Band gap
- Sr2Ti0.6Mn0.4O4: 1.8 eV
- lithium triborate (LiB3O5): 7.78 eV